What is the forbidden gap of yttrium palladium borocarbide? It has none, as it is a metal. Y3Os8B6 is a metal, with no forbidden gap. LaS3Y has a forbidden gap of about 2.0 eV. The forbidden gap is 7.5 eV in cesium lithium yttrium chloride, against 0.16 eV in yttrium platinum antimonide. Y3GaS6 possesses a forbidden gap of approximately 2.88 eV. What is the forbidden gap of Ir3Y? It has none, as it is a metal. With a forbidden gap of around 1.5 eV, yttrium mononitride (YN) is a semiconductor. YFe2SiC is metallic, so its forbidden gap is 0 eV. Y2Ta2O5N2 has a forbidden gap of 2.2 eV.